E_g(Bi4O7) = 1.82 eV. Take the band gap of Cs3Bi0.4Sb1.6Br9 to be 2.47 eV.